Take the energy gap of La₄Ti₃O₁₂ to be approximately 3.9 eV. LaNiAl is a metal, with no energy gap. For LaFe₄Sb₁₂, the energy gap is zero. La₅Ti₂AgS₅O₇ is characterized by an energy gap of 2.2 eV. For GeIrLa, the energy gap is zero. Consider La₃NbO₇, which has an energy gap of 3.9 eV. Eg(LaFS0.25Se0.75) = 2.28 eV. AlLa has an energy gap of 0 eV. It is a metal. La₂CaB₁₀O₁₉ is an insulator. Its energy gap is 8.3 eV. La₄Ge₃S₆O₆ possesses an energy gap of 3.67 eV.